Table 8. Energy gap of some solids
Material	$E_g$ (eV)
PbSeO4	4.3
Ag2PbGeS4	1.68
Pb5Sb4S11	1.32
CsPb2Br5	3.4
CsPbBr1.2Cl1.8	2.65
Pb0.67La0.22TiO3	3.26
PbTe	0.31
Pb0.88Ge0.12Se	0.28
RbPbPSe4	2.07
PbO2	1.7